The band gap is 3.0 eV in TiO₂ (rutile), against 2.7 eV in strontium magnesium molybdate.